composition & method & value [A per at.% In] \\
\hline
Au (Fm-3m): Increase of the cubic lattice constant a of fcc gold per atomic per cent of indium in solid solution (approximate slope; positive means the lattice expands), in the alpha phase up to the solubility limit of 12.57 at.% In & experiment & 0.003 \\